Experiment gives CrF2 (P21/c, powder, 293 K) a unit cell of a = 3.513 Å, b = 4.713 Å, c = 5.565 Å.